| Crystal | E_g (eV) |
|---|---|
| Ca5Sb2(NH)2 | 1.88 |
| Cu2PHO5 | 3.2 |
| H2 | 15.0 |
| MoH2Te2O8 | 3.39 |
| CH6BF4N3 | 6.42 |
| VH0.5 | 0 |